| compound | unit cell, lab-measured |
|---|---|
| C4H3S (P21/c, 100 K) | 11.00 Å³ per atom |
| Ba3W2O9 (R-3c) | a = 10.13 Å, c = 13.96 Å, 14.77 Å³ per atom |
| NbNi3 (Pmmn) | a = 4.25 Å, b = 5.11 Å, c = 4.54 Å, 12.32 Å³ per atom |
| MgZrN2 (Fm-3m) | a = 4.54 Å |
| C26H10F2N4S2 (P-1, 294 K) | a = 7.163 Å, b = 7.947 Å, c = 9.111 Å |
| Pb4Fe3O8Cl (P4/mmm, powder, 10 K) | a = 3.905 Å, c = 15.252 Å |
| Ce2O2S (P-3m1, powder, trigonal oxysulphide, 0.072 K) | a = 4.001 Å, c = 6.888 Å |
| C7H5F2NO (P21, 123 K) | a = 4.468 Å, b = 8.486 Å, c = 8.881 Å |
| Gd6Mg23C (Fm-3m, 298 K) | a = 14.32 Å, 24.47 Å³ per atom |
| C10H20MnO12 (P-1, 293 K) | 8.99 Å³ per atom |
| Dy3Sc2Ga3O12 (Ia-3d, powder, 295 K) | a = 12.502 Å |
| Cd3H8C4S2N6O10 (P21/c, 296 K) | 11.54 Å³ per atom |
| Bi2Se3 (R-3m, powder, rhombohedral tetradymite, hexagonal setting, 300 K) | a = 4.138 Å, c = 28.631 Å |
| Ba2ErPaO6 (Fm-3m, powder) | a = 8.716 Å |
| FeBiO3 (R3c) | a = 5.582 Å, c = 13.878 Å, 12.48 Å³ per atom |
| LiH2ClO (Cmcm) | a = 7.583 Å, b = 7.681 Å, c = 7.623 Å, 11.10 Å³ per atom |